SrErCuTe3 (Cmcm, 293 K) by measurement -> unit cell c = 11.22 Å
FeAgO2 (R-3m) by measurement -> unit cell a = 3.04 Å, c = 18.59 Å, 12.4 Å³ per atom
YbFe2Al10 (Cmcm, powder, orthorhombic YbFe2Al10-type, 300 K) by measurement -> unit cell a = 8.96 Å, b = 10.13 Å, c = 8.98 Å
ZnS (F-43m) by measurement -> unit cell a = 5.41 Å